Consider AgIn5Se8, which has an energy gap of around 1.1 eV. $E_g$(LaS1.86Se0.14) = 2.5 eV.